| Crystal | Gap (eV) |
|---|---|
| Cs3Bi0.96Sb1.04Br9 | 2.47 |
| Gd2InSbO7 | 2.9 |
| Ce4Sb3 | 0 |
| ScPdSb | 0.23 |